Band gap
- ScNbO4: 4.8 eV
- Nb3Bi: 0 eV